composition	unit cell (measured)
Nb2Se3 (P21/m)	20.0 Å³ per atom